Measured properties

When SrCa5Pd6As6 (Pnma, 295 K) is measured, the unit cell is a = 7.157 Å, b = 8.716 Å, c = 16.632 Å. When AlH2C2Br3N (P21/c, 123 K) is measured, the unit cell is 20.47 Å³ per atom. When ZrTe3O8 (Ia-3, 293 K) is measured, the unit cell is a = 11.308 Å, 15.06 Å³ per atom. When AgH4C2S2N3 (P21/c) is measured, the unit cell is a = 4.014 Å.